Another example is Tl₂GeSe₃, with a band gap of 1.7 eV.

The band gap of Tl₂TeI₆ is 1.47 eV.

The band gap of Hg₅Tl₇ is 0 eV, as it is metallic.

The conduction band of InTlSnS₄ lies 1.8 eV above its valence band.